CoPS is known to have a band gap of 0.4 eV. Another example is CoCr2O4, with a band gap of around 2.5 eV. For PtCoO2, the band gap is zero. La2CoIrO6 is a narrow-gap material whose band gap is 0.26 eV. The band gap in Co2O3 amounts to 1.8 eV. EuCo2Si2 is a metal, with no band gap. For Ba0.999Eu0.001ClI, Eg = 6.26 eV. KClO3 is an insulator whose band gap is approximately 8.0 eV. KCl's band gap is around 8.5 eV. The accepted value for the band gap of CsSnCl0.3Br2.7 is 1.87 eV.